Experimental results

TiO2 (I41/amd, film): frequency of the lower Eu transverse optical mode under in-plane tensile strains of 0.50% along a and 0.40% along b (262 cm-1 in an unstrained single crystal) by measurement -> value 257.3 cm-1